Table 7. Band gap of some solids
Material	E_g (eV)
Zr3Bi	0
SnZr0.58Ti0.42Se3	0.78